Table 4. Bandgap of some solids
Material	$E_g$ (eV)
Nb₈Cu₂O₂₁	1.65
Cu₂CeSe₃	0.22